RbPbCO3F is characterized by a band gap of approximately 4.1 eV.

Gd2MoO6 has a band gap of about 3.28 eV.

The accepted value for the band gap of Rb3Na(MoO4)2 is around 4.84 eV.

With a band gap of 7.0 eV, CaO is an insulator.